CdCNi3 is a metal, with no gap. The gap of PrNi5 is 0 eV, as it is metallic. Nickel disulphide (NiS2) is a narrow-gap material. Its gap is 0.27 eV. ErNi2B2C is a metallic conductor, and has no gap. For UNi2, the gap is zero. The gap of CaNi3 is 0 eV, as it is metallic.